Some typical values of the bandgap are 2.3 eV for Nb2Sn2O7, 0 eV for Nb3Se4, 0 eV for niobium indium carbide and 4.73 eV for europium orthoniobate.